Experimental results

compound & method & band gap [eV] \\
\hline
CuWO4 (P-1, triclinic, wolframite-related, optical absorption, 300 K) & experiment & 2.3 \\
CaZn2N2 (P-3m1, powder, crystalline CaZn2N2, optical absorption, 300 K) & experiment & 1.9 \\
Ag3SBr0.5I0.5 (Pm-3m, cubic anti-perovskite, photothermal deflection spectroscopy) & experiment & 1.0 \\
ZnS (P63mc, optical absorption edge, in the basal plane, 295 K) & experiment & 3.7 \\
Al1.3Ga0.7O3 (R-3c, XPS energy-loss onset) & experiment & 7.3 \\
Pb0.86Sn0.14Se (Fm-3m, magneto-optical Landau level spectroscopy, 4.2 K) & experiment & 0.025 \\
Ag5P(S2Cl)2 (Amm2, powder, UV-vis-NIR diffuse reflectance) & experiment & 2.7 \\
Al2CoO4 (Fd-3m, powder, diffuse reflectance) & experiment & 3.9 \\
Al0.43In0.57P (F-43m) & experiment & 2.3 \\
Cu2GeS3 (Cc, film, photoluminescence) & experiment & 1.6 \\
BiOBr0.6I0.4 (P4/nmm, diffuse reflectance) & experiment & 2.0 \\
WO3 (P21/c, film, monoclinic, UV-vis diffuse reflectance) & experiment & 2.9 \\
Hg2GeTe4 (I-4, polycrystal, Goldsmid-Sharp estimate from the measured Seebeck maximum (near 160 degC)) & experiment & 0.4 \\
ZnSc2Se4 (Fd-3m, powder, diffuse reflectance) & experiment & 1.4 \\
WS2 (R3m, film, 1 layer, UPS and inverse photoemission) & experiment & 2.6 \\
SnNb2O6 (C2/c, powder, foordite, monoclinic, UV-vis diffuse reflectance) & experiment & 2.1 \\
Ge3Bi2Te6 (R-3m, intrinsic conductivity against temperature, 0 K) & experiment & 0.2 \\
LiGaSe2 (Pna21, powder, diffuse reflectance) & experiment & 3.3 \\
SnS (P213, film, cubic pi phase, 64-atom cell, UV-Vis-NIR diffuse transflectance) & experiment & 1.7 \\
CuGaSeTe (I-42d, film, optical transmittance and reflectance) & experiment & 1.4 \\
TaAgSe2O7 (Cmcm, powder, diffuse reflectance, 295 K) & experiment & 3.5 \\
La1.03Ti0.97O2.28N0.66 (Imma, film, orthorhombic perovskite, UV-Vis transmittance) & experiment & 2.3 \\
Hg0.85Mn0.15Se (F-43m, infrared reflection spectrum, 300 K) & experiment & 0.4 \\
YbO (Fm-3m, film, optical absorption) & experiment & 0.2 \\